| Material | $E_g$ (eV) |
|---|---|
| PdMn | 0 |
| MnSiN2 | 3.5 |